FeZnMo3O8 is characterized by a forbidden gap of about 1.2 eV. How wide is the forbidden gap in Y2Mo4O15? It's around 3.5 eV. Vanadyl molybdate (VMoO5) possesses a forbidden gap of around 1.6 eV. Bi2Mo0.94W0.06O6 is a semiconductor. Its forbidden gap is around 2.56 eV. La2MoO6 is characterized by a forbidden gap of 3.65 eV. Mo3Tc is metallic, so its forbidden gap is 0 eV. Mo0.5Ru0.5 has no forbidden gap: it is a metal. What is the forbidden gap of MoC0.5? It has none, as it is a metal. What is the forbidden gap of LaFe0.5Mo0.5O3? It is approximately 2.03 eV. SnMo6Se8 is metallic, so its forbidden gap is 0 eV.